Measurements on SrNi10P6 (Cmce) yield a unit cell of a = 6.48 Å, b = 16.08 Å, c = 8.76 Å, 13.4 Å³ per atom.